With a band gap of 2.7 eV, Bi0.5Y0.5VO4 is a semiconductor. It takes 2.58 eV to lift an electron across the band gap of Y₂S₃. The accepted value for the band gap of Y₃GaO₆ is approximately 5.49 eV. Y₃Co is a metal, with no band gap.